Another example is La₅Ti₂AgS₅O₇, with a band gap of 2.2 eV.

For silver(I) sulfite (Ag₂SO₃), the band gap is 3.31 eV.

How wide is the band gap in silver bismuth diselenide? It's about 0.6 eV.

It takes 0.06 eV to lift an electron across the band gap of silver telluride.

CdAg₂(PS₃)₂ is known to have a band gap of around 2.49 eV.

With a band gap of 1.4 eV, AgGa0.5In0.5Se2 is a semiconductor.

The band gap in AgTlTe₂ amounts to 0.6 eV.

Take the band gap of silver(I) oxide (Ag₂O) to be about 1.2 eV.

The conduction band of AgYSiS₄ lies around 3.18 eV above its valence band.

What is the band gap of silver(II) fluoride? It is 2.2 eV.